The band gap of C16H22Cl6F2N2Sn is about 4.24 eV.

CeIrSn is a metallic conductor, and has no band gap.

Take the band gap of SnS1.76Se0.24 to be approximately 1.95 eV.

FeSn is metallic, so its band gap is 0 eV.